The forbidden gap is 2.2 eV for copper zinc silicon selenide (Cu2ZnSiSe4), 1.88 eV for Sr2InO3CuSe, 5.4 eV for KSc(SeO3)2, 2.44 eV for Cu3NbS3.4Se0.6, 2.17 eV for CsGaSe3, 1.71 eV for Tl2CdGeSe4, 2.13 eV for scandium sesquiselenide, 1.86 eV for Ag0.5Ga0.5Ge0.5Se2, 3.72 eV for silver(I) selenite (Ag2SeO3) and 1.4 eV for AgBi(PSe3)2.